Pb0.97Sn0.03Se is a narrow-gap material whose band gap is 0.24 eV.

The band gap of Pb5Sb4S11 (1.32 eV) is narrower than that of Tl4PbI6 (2.35 eV).

Consider Pb19As26S58, which has a band gap of about 1.59 eV.

Bi2Pb is a metal, with no band gap.

Ga4Pb4GeS12 is characterized by a band gap of 2.35 eV.